Ba₂BiInSe₅'s band gap is 1.4 eV.

It takes 0.71 eV to lift an electron across the band gap of CuInSnSe₄.

For InSn, the band gap is zero.

The conduction band of InI₃ (P21/c) lies approximately 2.71 eV above its valence band.